Table 6. Bandgap of some solids
Material	E_g (eV)
BaCu3InS4	2.02
ZrSSe	1.46
Ag3AsS3	2.0
Li4CdGe2S7	3.6
CuSbS2	1.5
KB3P2S10	3.49